Measured properties

[measured] ZrB2 (P6/mmm, polycrystal): Solubility limit of carbon in ZrB2 hot-pressed at 2150 °C and slowly cooled: upper end of the measured bracket of 0.03 to 0.05 wt% C (no second phase at 0.033 wt%, graphite inclusions at 0.05 wt%): value = 0.05 wt% C